Measured properties

MnFe2Si (Fm-3m, polycrystal, 3 K) | experimental | saturation moment per atom 0.55 μB
MnCoFeGe (Fm-3m, polycrystal, 3 K) | experimental | saturation moment per atom 1.05 μB
CePdGa6 (P4/mmm, layered tetragonal, 2 K) | experimental | saturation moment per atom 0.1375 μB
CeAlGe (I41md, along a, 1.8 K) | experimental | saturation moment per atom 0.2667 μB